Experimental results

Cu(ReO4)2 (C2/m, powder, 2 K) | experimental | saturation moment per atom 0.091 μB